Measured properties

CePO4 (P21/c) | experimental | unit cell 12.5 Å³ per atom
LiAlSi2O6 (C2/c, 293 K) | experimental | unit cell 9.7 Å³ per atom
HgCr2S4 (Fd-3m, normal cubic spinel, 300 K) | experimental | unit cell a = 10.26 Å
Cd0.95Cu0.05S (P63mc, film) | experimental | unit cell a = 4.13 Å, c = 6.73 Å